For LaPd₂Si₂, the band gap is zero.

The band gap of AsPd₅ is 0 eV, as it is metallic.

For CePd₂Ga, the band gap is zero.

It takes approximately 0.45 eV to lift an electron across the band gap of PdPAs.

The band gap of LaPd₂Ge₂ is 0 eV, as it is metallic.

Pd₃Ag₂S is a metal (E_g = 0 eV).